Experiments find that BaCo2Al9 (P6/mmm) has a unit cell of a = 7.91 Å, c = 3.94 Å.

Experiment gives Zn0.74Fe0.18Mg0.08Al2O4 (Fd-3m, doped, normal spinel) a unit cell of a = 8.098 Å.

Experiments find that Cs3Cr2Br9 (P63/mmc) has a unit cell of a = 7.507 Å, c = 18.68 Å, 32.56 Å³ per atom.

Experiments find that Mg3Sb2 (P-3m1, powder, 300 K) has a unit cell of a = 4.563 Å, c = 7.234 Å.

Experiment gives YbIn5Rh (P4/mmm) a unit cell of a = 4.595 Å, c = 7.442 Å, 22.45 Å³ per atom.

Experiment gives ZnH14C6N2Cl4 (P21/c, 153 K) a unit cell of 10.79 Å³ per atom.

Experiment gives Bi3Se4 (R-3m) a unit cell of a = 4.22 Å, c = 40.4 Å, 29.67 Å³ per atom.

Experiment gives BaFe2As0.42P1.58 (I4/mmm, 300 K) a unit cell of a = 3.869 Å, c = 12.567 Å.